Table 1. Band gap of some solids
Material	Eg (eV)
CuY3GeS7	2.12
Y3Ru4Ge13	0
YGa5Co	0
Y6Ge2.5S14	1.71